DyNbO4
Bandgap: 4.93 eV

CdSnO3
Bandgap: 3.0 eV